KCu₄S₂Te
Band gap: 0 eV

KThCuS₃
Band gap: 2.95 eV

KInSnS₄
Band gap: 2.3 eV

KHgC₄
Band gap: 0 eV